Values from experiment

| compound | elastic constant C35 [GPa], experimental |
|---|---|
| Bi(BO2)3 (C2, 293 K) | -71 |